UCo2Ge2 is a metal, with no gap.

For MnGe, the gap is zero.